[experimental] Al2O3 (R-3c): change in the third interlayer spacing (Al to Al) of the Al-terminated (0001) surface, relative to the bulk spacing (negative is a contraction): value = -29 %
[experimental] Nb3Pt (Pm-3n, powder): Increase of the cubic lattice constant of Nb3Pt after fast-neutron irradiation (5.8e18 n/cm2) that raises the Nb/Pt antisite pairs from 0.036 to 0.094 per formula unit (long-range order 0.96 to 0.87). Positive is expansion; other irradiation defects may contribute to it: value = 0.06 %